Barium metaniobate (Eg = 3.77 eV) is a wide-gap material.

OsNb3 is a metal, with no band gap.

NaMo6S8 has no band gap: it is a metal.

Na0.3K0.7Ag2PS4 exhibits a band gap of around 2.89 eV.

Sodium tetrathiophosphate (Na3PS4)'s band gap is around 4.05 eV.

What is the band gap of Na2In2GeSe6? It is approximately 2.47 eV.